Table 5. Bandgap of some solids
Material	$E_g$ (eV)
B6Si	0.5
Ba2MnO2Ag1.86Se2	1.18
BaGe7P12	1.6
BaSi2	1.3